Ru₂YZn₂₀ has no bandgap: it is a metal.

For Ge₅Ir₃Y₂, the bandgap is zero.

$E_g$(YBa₂Cu₃O₆) = 1.7 eV.

What is the bandgap of YSi₂? It has none, as it is a metal.

Y₂SiO₅ ($E_g$ = 6.69 eV) is an insulator.

Ba₃Y₄O₉ is characterized by a bandgap of 5.59 eV.